Co3In2S2 has a bandgap of 0 eV. It is a metal.

The bandgap in Tl3NbS4 amounts to 2.58 eV.